Another example is Li2Mg2Ge2S6, with a band gap of around 3.18 eV. For LiPd2Ge, the band gap is zero. LaNi2Ge2 has a band gap of 0 eV. It is a metal. Sr3Ge2O4Se3 is a semiconductor with a band gap of approximately 2.96 eV.